Ag2GeS3 is known to have a band gap of approximately 1.98 eV. The conduction band of GeSnS3 lies approximately 2.23 eV above its valence band. The band gap in FeS amounts to about 0.1 eV. The band gap of PrMo6S8 is 0 eV, as it is metallic.